cesium cadmium bromide (CsCdBr3)
Energy gap: 4.1 eV

Cs2SnI5.28Br0.72
Energy gap: 1.29 eV

CsTl0.84Cl3
Energy gap: 2.5 eV

CsCuTeS3
Energy gap: 2.15 eV

Cs2TiBr2I4
Energy gap: 1.04 eV

Cs2TiAg2S4
Energy gap: 2.44 eV